The conduction band of CuSCN lies 3.5 eV above its valence band. NH4Zn2BO3Cl2 ($E_g$ = 6.53 eV) is an insulator. What is the gap of Nb2N? It has none, as it is a metal. YN is a semiconductor with a gap of around 1.5 eV. It takes 0.81 eV to lift an electron across the gap of C28H20F4N6. SrMg3SiN4 is a wide-gap material with a gap of around 3.9 eV. Sn3N4 is a semiconductor whose gap is around 1.55 eV. Ni3ZnN has a gap of 0 eV. It is a metal. The gap of Al5C3N is around 2.2 eV. The valence and conduction bands of KTaN2 are separated by approximately 2.5 eV.